Table 7. Band gap of some solids
Material	Eg (eV)
Cu2Sn3S7	0.93
LaFS0.81Se0.19	2.53
Ba3GeTeS4	2.5
Nd2S3	2.65
Er2Ti2S2O5	1.94
Cu3HoS3	1.65
MnAs3H4S6N	2.08
Pu3S4	0.5
GeS0.63Se0.37	1.42
Li2CoSn3S8	1.36